Consider LiNb0.25Ta0.75O3, which has a band gap of 4.18 eV. For Nb3Be2, the band gap is zero. With a band gap of about 3.95 eV, La3Ga5.5Nb0.5O14 is a wide-gap material. PtNb is metallic, so its band gap is 0 eV.